SrGa2Te4 is characterized by a band gap of 0.93 eV. Chromium silicon tritelluride has a 0.4 eV band gap. The band gap of AgTe is around 0.73 eV. Ba3Zn6(TeO6)(Si2O7)2 (Eg = 4.4 eV) is a wide-gap material. For CuSeTe, the band gap is zero. Sr2ZnTeO6 has a band gap of 4.14 eV. Mn(BiTe2)2 possesses a band gap of approximately 0.17 eV. Cu0.88Ag0.1InTe2 is known to have a band gap of approximately 0.96 eV. Pb0.93Sn0.07Te is a narrow-gap material with a band gap of around 0.16 eV. For SiBiTe3, Eg = 0.25 eV.